Some typical values of the bandgap are 2.0 eV for MnS2, 1.95 eV for Na8Mn2(Ge2Se6)2, 0.59 eV for Ba2Mn2Sb2O, 0 eV for PdMn, 1.43 eV for AgMnO2 and 2.5 eV for MnCr2O4.